Reported measurements

formula & method & elastic constant C11 [GPa] \\
\hline
LiTaO3 (R3c, 296 K) & experiment & 233 \\
TiO2 (P42/mnm) & experiment & 269 \\
RbMnF3 (Pm-3m, 300 K) & experiment & 117 \\
LaRu4Sb12 (Im-3, 77 K) & experiment & 168 \\
Ni3Ge (Pm-3m) & experiment & 263 \\
LiF (Fm-3m, 300 K) & experiment & 107 \\
Fe0.225Ni0.775 (Fm-3m, 4 K) & experiment & 248 \\
Ho2Ti2O7 (Fd-3m, cubic pyrochlore, 1.3 K) & experiment & 354 \\
CeB6 (Pm-3m) & experiment & 472 \\
YbPO4 (I41/amd) & experiment & 292 \\
BN (P63/mmc, hexagonal layered) & experiment & 811 \\
YbAl3 (Pm-3m, cubic AuCu3-type, 10 K) & experiment & 193 \\
ZnCu (Pm-3m, 0 K) & experiment & 140 \\
InAs (F-43m) & experiment & 83 \\
Fe0.404Ni0.596 (Fm-3m, 4 K) & experiment & 228 \\
Al2GaAs3 (F-43m) & experiment & 119 \\
SrCl2 (Fm-3m, 195 K) & experiment & 70 \\
Al0.8Co6.32W0.88 (Pm-3m, 5 K) & experiment & 271 \\